The band gap is 0.08 eV for Ce3Pt3Sb4, 0 eV for La4Sb3, 3.38 eV for ZnSb2O6, 2.36 eV for Ca2Sb2O2S3, 3.4 eV for Sb4Cl2O5, 0 eV for USb2, 1.0 eV for MnSb2S4, 1.92 eV for Ba2InSbSe5, 1.6 eV for Pb3Sb8S15 and 1.56 eV for TlSbS2.